Nd2Hf2O7's band gap is 5.0 eV.

The accepted value for the band gap of Eu4O4Se3 is 1.26 eV.

The accepted value for the band gap of AgGaO2 (β) is approximately 2.18 eV.

For EuO, Eg = 1.12 eV.